Gap
- Mn2Al3: 0 eV
- Rb2MnP2Se6: 2.41 eV
- NaMnPO4: 5.18 eV
- GdMnO3: 1.2 eV